The band gap is 0.88 eV for Tl2InGaTe4 and 0.33 eV for Bi2Te2.1Se0.9.